AgIn0.95Sn0.05O2 has a 2.05 eV energy gap. CrAg(PS3)2 is a semiconductor. Its energy gap is 1.32 eV.